Values from experiment

## SbO2 (C2/c, powder, 296 K): Lattice constant a of beta-Sb2O4 (C2/c) under 9.2 GPa of quasi-hydrostatic (not uniaxial) compression, down from 12.1155 A at zero pressure
Measured results
value: 11.896 A

## Ce (Fm-3m): Lattice constant b of monoclinic C2/m alpha''-Ce (four-atom cell) at 8.3 GPa and room temperature
Measured results
value: 3.145 A

## Ta5Si3 (I4/mcm): Lattice constant c of Ta5Si3 in its high-temperature tetragonal W5Si3-type form (I4/mcm)
Measured results
value: 5.042 A

## Ni (Fm-3m, polycrystal): Ru-Ni nearest-neighbour distance around substitutional Ru in fcc Ni with 5 at.% Ru (uncertainty 0.004 A; longer than the Ni-Ni distance of pure Ni)
Measured results
value: 2.51 A

## Cu (Fm-3m, nanostructure): Lattice constant a of copper in the hexagonal close-packed (2H, P63/mmc) structure instead of fcc, in nanocrystals about 63 nm across
Measured results
value: 2.57 A

## LiGaSe2 (I-42d, 296 K): Bond length from the shared Li/Ag site to Se (average over Li and Ag) in chalcopyrite LiGaSe2 with 65.0% of the Li replaced by Ag; longer than the 2.5354 A of the Ag-free crystal
Measured results
value: 2.6008 A

## LuMn6Sn6 (P6/mmm, powder): lattice constant c (chemical cell) of the crystal, which is antiferromagnetic below 395 K
Measured results
value: 8.9889 A

## LaAlO3 (Pm-3m): Lattice constant a of cubic LaAlO3 compressed to a hydrostatic pressure of 50.13 GPa
Measured results
value: 3.5779 A

## WO3 (P21/c, nanostructure, P21/n setting): Lattice constant c, in the P21/n setting, of monoclinic WO3 with nominal 2 mol% Zn (7.68 A undoped)
Measured results
value: 7.72 A

## ReO3 (Pm-3m, powder): Hexagonal lattice constant a of the P6322 polymorph of ReO3 (quenched from 8 GPa and 1173 K), at ambient pressure and room temperature; approximate value
Measured results
value: 4.85 A

## GaSb (F-43m): Ga-Sb nearest-neighbour bond length (+/- 0.01 A) in GaSb1-xAsx, one value given for compositions on both sides of the miscibility gap (x up to 0.11 and x from 0.9); it stays distinct from the Ga-As length
Measured results
value: 2.63 A

## HfN (Fm-3m, film): Mean out-of-plane lattice constant, along [001], of a (001) HfN/ScN superlattice of 6 nm HfN and 6 nm ScN (about 26 planes of each); a pure HfN film in the same work also has 4.53 A, so layering leaves it unchanged
Measured results
value: 4.53 A

## SiC (R3m, 15-layer polytype): Height per Si-C bilayer along c in wurtzite 2H-SiC (P63mc; a second study gives 2.524 A), against 2.513 A in rhombohedral 15R-SiC (R3m): the bilayer spacing is slightly larger in wurtzite. The value is the 2H spacing itself. The 2H and 15R figures come from separate studies, and studies of one polytype differ by up to 0.007 A
Measured results
value: 2.527 A

## CsBr (Pm-3m, film): Nearest-neighbour Cs-Br distance in CsBr grown as an epitaxial film in the rocksalt (NaCl-type, beta) structure, in place of its normal CsCl-type structure
Measured results
value: 3.62 A

## Bi2TeSe2 (R-3m, powder): Lattice constant a (hexagonal axes) of rhombohedral Bi2Se2Te compressed to 6.8 GPa
Measured results
value: 4.0585 A

## RbCl (Fm-3m): Nearest-neighbour Rb-Cl distance (half the cubic lattice constant) in rock-salt RbCl compressed to its transition pressure of 4.90 kbar
Measured results
value: 3.257 A

## FeSe2 (Pnnm): Lattice constant a (Pnnm) under 24.4 GPa at room temperature (4.801 A at ambient pressure)
Measured results
value: 4.555 A

## CoSi (P213): Nearest-neighbour Co-Ge bond length at Ge substituting for Si in CoSi0.90Ge0.10 (Co-Si is 2.33 A in undoped CoSi)
Measured results
value: 2.39 A

## Bi2TeSe2 (R-3m, powder): lattice constant a (hexagonal axes) of the R-3m phase at a pressure of 0.4 GPa, the lowest measured
Measured results
value: 4.2026 A

## LaB6 (Pm-3m, 300 K): Cubic lattice constant under 26.7 GPa of pressure, down from 4.1581 A at ambient pressure
Measured results
value: 3.9958 A

## P (R-3m, 295 K): Hexagonal in-plane lattice constant a of A7 phosphorus under 5.37 GPa of pressure at room temperature, measured on decompression (smaller than the 3.434 A at 3.0 GPa)
Measured results
value: 3.414 A

## Li2O (Fm-3m, powder, 295 K): Lattice constant b of anticotunnite (Pnma) Li2O near 50 GPa at room temperature, formed from antifluorite (Fm-3m) whose cubic a is 4.126 A at that pressure
Measured results
value: 2.808 A

## CaMoO4 (I41/a): Lattice constant c of scheelite CaMoO4 under a hydrostatic pressure of 4.19 GPa, down from 11.425 A at ambient pressure
Measured results
value: 11.193 A

## LaNbO4 (C2/c): Length of the two long Nb-O contacts (fifth and sixth oxygen neighbours of Nb) at 3.26 GPa hydrostatic pressure, down from 2.536 A at room pressure (uncertainty 0.019 A); the four short Nb-O bonds do not change significantly
Measured results
value: 2.422 A

## Sb2Se3 (Pnma): Shortest Sb(2)-X bond (X = S, Se) of the SbX5 pyramid at the sulfide end of the Sb2Se3-Sb2S3 solid solution; it shortens continuously from 2.59 Å at the selenide end as S replaces Se
Measured results
value: 2.45 A

## CoPt (P4/mmm, powder): Lattice constant c (spacing of successive Co planes) of L1_0 CoPt in its ferromagnetic state, moments along c; an absolute value, not a difference between magnetic states
Measured results
value: 3.685 A

## PtO2 (P42/mnm, value, setting): Lattice constant b of PtO2 in the orthorhombic CaCl2-type phase (beta-PtO2, Pnnm), the distorted form of rutile: the longer of the two axes that are equal in rutile (absolute value, setting a < b)
Measured results
value: 4.539 A

## Na (Im-3m, 300 K): Cubic lattice constant of Na in the I-43d (cI16) phase, a distorted 2x2x2 superstructure of bcc with 16 atoms per cell, at 108 GPa and 300 K
Measured results
value: 5.461 A

## SiO2 (P3221, 295 K): Mean Fe-O first-shell bond length for trace Fe replacing Si on the tetrahedral site of alpha-quartz (amethyst; mainly Fe3+, thought to be proton-compensated, with minor other valences), from EXAFS at room temperature, uncertainty 0.02 A
Measured results
value: 1.78 A

## Bi2TeSe2 (R-3m, powder): Lattice constant a (hexagonal axes) of rhombohedral Bi2Se2Te compressed to 9.1 GPa
Measured results
value: 4.0142 A

## CaSi2 (P-3m1): Lattice constant c of trigonal CaSi2 compressed by an applied pressure of 12.8 GPa (pressure, not biaxial strain; absolute value, which shrinks as pressure rises)
Measured results
value: 4.4752 A

## Sm2MnNiO6 (P21/c, powder, P21/n setting, 300 K): Lattice constant c (long axis, P21/n setting) at 300 K by neutron diffraction with 11.8% Ni/Mn antisite disorder (Ni on Mn sites paired with Mn on Ni sites); equal within error to the 7.61924 A of a sample with 3.8%, though X-rays give a 0.006 A fall
Measured results
value: 7.6189 A